K2Au4CdS4 is characterized by a band gap of approximately 2.79 eV.

It takes 1.63 eV to lift an electron across the band gap of Tl2Au4S3.

Cs2Au2I6's band gap is about 1.31 eV.

Au3Cu is a metal (Eg = 0 eV).

For Ag3AuTe2, Eg = 0.58 eV.

Eg(BaAu2S2) = 2.49 eV.

Yb3In3Ge2Au is a metal, with no band gap.

The accepted value for the band gap of AuIn5Te8 is approximately 0.77 eV.

Cesium auride (CsAu) exhibits a band gap of 2.5 eV.

La2Au3Sn6 is metallic, so its band gap is 0 eV.